Measured properties

Li3BN2 (P42/mnm, 295 K) | measured | unit cell a = 4.64 Å, c = 5.26 Å
MnB4 (P21/c, 293 K) | measured | unit cell b = 5.37 Å, c = 5.51 Å
BaCN2 (R-3c, powder, rhombohedral, hexagonal setting) | measured | unit cell a = 15.28 Å, c = 7.01 Å
LiMgCrF6 (P42/mnm) | measured | unit cell a = 4.6 Å
Sc2O3 (Ia-3) | measured | unit cell a = 9.85 Å, 12.0 Å³ per atom
ThP (Fm-3m) | measured | unit cell a = 5.83 Å, 24.8 Å³ per atom
Eu4Cl6O (P63mc) | measured | unit cell c = 7.16 Å
LaOs4As12 (Im-3) | measured | unit cell a = 8.54 Å
Cu9.542Pd0.442Sn3.016 (P63/m) | measured | unit cell a = 7.35 Å, c = 7.9 Å
Cs2TlAgCl6 (Fm-3m) | measured | unit cell a = 10.55 Å
Al0.640Fe0.946Si0.414 (Pm-3m) | measured | unit cell a = 2.84 Å
Os2C7O7 (C2/c) | measured | unit cell 15.7 Å³ per atom
BH4NF4 (Pnma) | measured | unit cell a = 9.08 Å, b = 5.68 Å, c = 7.28 Å, 9.4 Å³ per atom
AlNi0.8Cu0.2 (Pm-3m) | measured | unit cell a = 2.9 Å
Ti2.91Zr0.09SiC2 (P63/mmc, hexagonal 312 MAX phase) | measured | unit cell a = 3.07 Å, c = 17.7 Å
HfGa2Co (I4mm) | measured | unit cell a = 12.22 Å, c = 8.12 Å, 15.2 Å³ per atom
KO3 (I4/mcm, 253 K) | measured | unit cell a = 8.64 Å, c = 7.14 Å, 16.6 Å³ per atom
Ag2ZnSnS4 (I-4, film) | measured | unit cell a = 5.82 Å
C16H28Cl2Pt (P-1, 293 K) | measured | unit cell 8.9 Å³ per atom
Sm2Sn2O7 (Fd-3m, powder, cubic pyrochlore, 300 K) | measured | unit cell a = 10.51 Å
SiSn6O8 (P63mc) | measured | unit cell a = 7.37 Å, c = 11.96 Å, 18.8 Å³ per atom
B10H13Br (P21/c, 143 K) | measured | unit cell 10.1 Å³ per atom
CaSO4 (P6222) | measured | unit cell a = 6.97 Å, c = 6.3 Å, 14.7 Å³ per atom
Ba2Nd2Ti2Cu2O11 (P4/mmm) | measured | unit cell a = 3.91 Å, c = 15.76 Å, 12.7 Å³ per atom
Sc2Se3 (Fddd) | measured | unit cell c = 23 Å
TlInS2 (C2/c) | measured | unit cell a = 10.9 Å, b = 10.94 Å, c = 15.18 Å
Li4H4Rh (I4/m) | measured | unit cell a = 6.36 Å
CeAu4Zn2 (I4/mmm) | measured | unit cell a = 7 Å, c = 5.31 Å
Sr2CrWO6 (Fm-3m, polycrystal) | measured | unit cell a = 7.82 Å
VCoSb (F-43m) | measured | unit cell a = 5.8 Å
La3InN (Pm-3m) | measured | unit cell a = 5.13 Å
Pb2SeS (Fm-3m) | measured | unit cell a = 6.03 Å